Table 1. Bandgap of some solids
Material	Eg (eV)
Li2BaSnSe4	2.18
SnSe0.7Te0.3	0.64